Table 7. Band gap of some solids
Material	E_g (eV)
MgCu2O3	1.0
Cu3N	1.75
NbCu3Se4	2.14
Cu1.85Zn0.66Cd0.44SnS4.1	1.41